HgTe (F-43m): Coefficient of the term linear in Zn fraction x in the empirical fit to measured band gaps of Hg1-xZnxTe, Eg (eV) = -0.3 + 0.0324 x^0.5 + 2.731 x - 0.629 x^2 + 0.533 x^3 + 5.3e-4 T (1 - 0.76 x^0.5 - 1.29 x), T in K. Positive means the Gamma6-Gamma8 gap rises as Zn replaces Hg. It is one term of the fit, not the whole slope by measurement -> value 2.731 eV per unit x
ScN (Fm-3m, film): Slope dE/dx of the direct zone-centre (Gamma) transition of rock-salt Sc1-xAlxN, which is not the smallest direct gap, with Al fraction x, for x = 0 to 0.2; positive means it rises with Al, from 3.80 eV at x = 0 by measurement -> value 1.45 eV per unit x